The band gap is 2.05 eV for RbZnAgS2 and 3.26 eV for Zn0.95Mg0.05O.